## CsYbSe2 (P63/mmc, down to 0.4 K, by magnetisation and heat capacity, on a single crystal)
Experimental results
magnetic order: none

## Gd2C (R-3m, anti-CdCl2-type layered rhombohedral)
Experimental results
magnetic order: ferromagnetic

## CeNi3 (P63/mmc, a Pauli paramagnet)
Experimental results
magnetic order: none

## FeF3 (Fd-3m, in an all-in/all-out pattern, by neutron diffraction, at low temperature)
Experimental results
magnetic order: antiferromagnetic

## RbNiBr3 (P63/mmc, in a triangular pattern)
Experimental results
magnetic order: antiferromagnetic

## Cu(NCS)2 (P-1, powder, triclinic chain structure, 1.4 K)
Experimental results
magnetic order: antiferromagnetic

## EuPdSb (Pnma, down to 4.2 K, by magnetic susceptibility)
Experimental results
magnetic order: antiferromagnetic

## CeRu4Sn6 (I-42m, down to 0.05 K, by muon spin relaxation)
Experimental results
magnetic order: none